| Crystal | Gap (eV) |
|---|---|
| Na6Cd7S10 | 2.62 |
| CuSbPbS1.5Se1.5 | 1.06 |